Reported measurements

| composition | value [K per unit x], lab-measured |
|---|---|
| LiNbO3 (R3c): Slope dTc/dx of the ferroelectric Curie temperature of LiNb1-xTaxO3 with Ta fraction x, from a linear fit over x = 0 to 1 (negative: Ta lowers Tc) | -546 |
| Mn(BiTe2)2 (R-3m): Slope of the Neel temperature (A-type antiferromagnetic order) with the Pb fraction x on the Mn site in (Mn1-xPbx)Bi2Te4, linear from 24 K at x = 0 up to x = 0.82; negative means Pb lowers it | -27.4 |